Laboratory data

- In2O3 (R-3c): unit cell (experimental) a = 5.487 Å, c = 14.51 Å, 12.61 Å³ per atom